Ru2Th is a metal, with no band gap.

Si4P4Ru is a semiconductor whose band gap is about 1.9 eV.